Going from rhodium sesquisulfide (Rh2S3) to Ba2FeSbS5, the band gap rises from 0.8 eV to 0.95 eV.